Values from experiment

formula & method & value [degrees 2theta] \\
\hline
BN (P-6m2, film): X-ray (002) peak position of hexagonal BN doped with about 7e19 oxygen atoms per cm3, up from 26.72 degrees in the undoped wafer (a very slightly smaller interlayer spacing, which the authors link to better crystalline order) & experiment & 26.74 \\